Experiment gives Sr2ZnWO6 (Fm-3m) a unit cell of a = 7.956 Å, 12.59 Å³ per atom.
Experiment gives PbClF (P4/nmm) a unit cell of a = 4.11 Å, c = 7.246 Å.
Experiments find that C6H4O2N2S (P21/c, 100 K) has a unit cell of 11.74 Å³ per atom.
Experiments find that C4H4NO (P-1, 90 K) has a unit cell of 9.07 Å³ per atom.